For BiSeI, the bandgap is 1.32 eV.

SnBi2S4 is a semiconductor. Its bandgap is 0.54 eV.

The conduction band of BaBiBS4 lies 2.34 eV above its valence band.

How wide is the bandgap in BiGaTeO6? It's around 3.49 eV.

La4Bi3 is a metal, with no bandgap.

KBiS2 (alloy) is a semiconductor. Its bandgap is about 1.23 eV.

BeO is known to have a bandgap of 10.6 eV.

What is the bandgap of Nb3Be? It has none, as it is a metal.

Be has a bandgap of 0 eV. It is a metal.

For VBe12, the bandgap is zero.